Values from experiment

Researchers measured Zn (P63/mmc, 298.15 K) and found that its heat capacity is 25.4 J/(mol K). Researchers measured NaBr (Fm-3m, 298.15 K) and found that its heat capacity is 51.4 J/(mol K). Researchers measured Lu3Al5O12 (Ia-3d, 295 K) and found that its heat capacity is 350 J/(mol K). When GdNiAl3 (Pnma, ceramic, orthorhombic YNiAl3-type, 300 K) is measured, the heat capacity is 119 J/(mol K). Researchers measured Ni3Sn4 (C2/m, polycrystal, 295 K) and found that its heat capacity is 177 J/(mol K). When KP(HO2)2 (I-42d, 298.15 K) is measured, the heat capacity is 116.6 J/(mol K). Researchers measured Ho2Ge2O7 (P41212, polycrystal, 298 K) and found that its heat capacity is 223.9 J/(mol K). When RbCl (Fm-3m, 298.15 K) is measured, the heat capacity is 52.4 J/(mol K). When BeAlSiO4(OH) (P21/c, 298.15 K) is measured, the heat capacity is 126.8 J/(mol K). Researchers measured Mn (P4132, 298.15 K) and found that its heat capacity is 26.78 J/(mol K). Researchers measured RbI (Fm-3m, 298.15 K) and found that its heat capacity is 53.2 J/(mol K). Researchers measured NaYbF4 (P-6, 298.15 K) and found that its heat capacity is 137.6 J/(mol K). When In4Se3 (Pnnm, polycrystal, 323 K) is measured, the heat capacity is 178.2 J/(mol K). Researchers measured CoO (Fm-3m, 298.15 K) and found that its heat capacity is 55.2 J/(mol K). Researchers measured Sn (I41/amd, 298.15 K) and found that its heat capacity is 27 J/(mol K). When C (P63/mmc, 298.15 K) is measured, the heat capacity is 8.5 J/(mol K). When TiB2 (P6/mmm, polycrystal, 293 K) is measured, the heat capacity is 42.87 J/(mol K). Researchers measured CaNaPO4 (Pna21, powder, beta, orthorhombic low-temperature phase, 298 K) and found that its heat capacity is 126.8 J/(mol K). Researchers measured SrCu2As1.68Sb0.32 (I4/mmm, 300 K) and found that its heat capacity is 122.8 J/(mol K). Researchers measured Al2Ru (Fddd, ceramic, orthorhombic TiSi2 type, 300 K) and found that its heat capacity is 62.01 J/(mol K). When MnO2.01H0.02 (P42/mnm, 298.15 K) is measured, the heat capacity is 54.3 J/(mol K). When PbTe (Fm-3m, 298.15 K) is measured, the heat capacity is 50.5 J/(mol K). When PdS (P42/m, 298.15 K) is measured, the heat capacity is 43.64 J/(mol K). Researchers measured C2H6O2S (Cmcm, 298.15 K) and found that its heat capacity is 125 J/(mol K).